Table 1. Energy gap of some solids
Material	$E_g$ (eV)
Sr3.00N0.92O0.060Sb1.00	1.15
Zn2Mo3O8	1.9